Q: What magnetic order has been measured for Sm2Ti2O7 (Fd-3m, cubic pyrochlore, 0.05 K)?
A: antiferromagnetic.

Task: give the experimental result for ErAl3 (Pm-3m, down to 2 K, by magnetisation measurements, on a single crystal).
Answer: magnetic order antiferromagnetic

Task: give the experimental result for CeNiSn (Pnma, of the Ce moments, for Ce).
Answer: magnetic order none

Q: What magnetic order has been measured for Ba2CaReO6 (I4/m, at low temperature)?
A: antiferromagnetic.

Q: What magnetic order has been measured for Ce2Ni3Si5 (Ibam, at a low temperature, by magnetic susceptibility)?
A: none.

Task: give the experimental result for SrIrO3 (Pnma, down to a low temperature, from the magnetic susceptibility, on a polycrystal).
Answer: magnetic order none

Task: give the experimental result for RbMnBi (P4/nmm, in a pattern that doubles the cell along c, by neutron diffraction).
Answer: magnetic order antiferromagnetic

Task: give the experimental result for Zr(FeGe)6 (P6/mmm, in an A-type pattern).
Answer: magnetic order antiferromagnetic